Pb2.8SBr1.8I1.9 has a band gap of 2.29 eV. With a band gap of 2.48 eV, NaInS0.5Se1.5 is a semiconductor.